The band gap in Al0.2Ga1.8O3 amounts to 4.79 eV. FeGa2.634Al0.366 is a narrow-gap material. Its band gap is 0.4 eV. E_g(aluminium trifluoride) = 11.0 eV. For Al₂Lu, the band gap is zero. Another example is CuAl0.5Ga0.5Se2, with a band gap of approximately 2.21 eV. For Al0.9In1.1Se3, the band gap is around 2.3 eV.